- Mg0.51Zn0.49O (P63mc, wurtzite, reflectance spectroscopy, 300 K): band gap (experimental) 4.4 eV
- AlN (P63mc, film, UV-visible reflectance): band gap (experimental) 6.0 eV
- PbTe0.6Se0.35S0.05 (Fm-3m, diffuse reflectance): band gap (experimental) 0.3 eV
- Ga0.90In0.10Se (P-6m2, quoted from Karatay et al.): band gap (experimental) 1.9 eV
- BaSnO3 (Pm-3m, film, optical transmission): band gap (experimental) 3.1 eV
- CuGaO2 (R-3m, powder, optical absorption): band gap (experimental) 2.5 eV
- AlN (P63mc, 7 K): band gap (experimental) 6.2 eV
- BaSnO3 (Pm-3m, film, 11.5 nm, perovskite, spectroscopic ellipsometry): band gap (experimental) 2.9 eV
- CsTaWO6 (Fd-3m, diffuse reflectance): band gap (experimental) 3.5 eV
- LaAlO3 (R-3c, film): band gap (experimental) 5.7 eV
- BaCoSO (Cmcm, optical conductivity from reflectance (Kramers-Kronig), 295 K): band gap (experimental) 1.3 eV
- InHO2 (Pmn21, nanostructure, diffuse reflectance): band gap (experimental) 3.8 eV